Consider Sn₃PO₅F, which has a band gap of 3.62 eV.

EuFe₂P₂ is metallic, so its band gap is 0 eV.

For OsP₂, the band gap is approximately 1.2 eV.

Cs₂FeP₂Se₆ has a 2.02 eV band gap.